The energy gap is 2.54 eV for CsCdYSe3, 5.59 eV for Ba3Y4O9, 0 eV for AgY and 1.36 eV for Ba2YInTe5.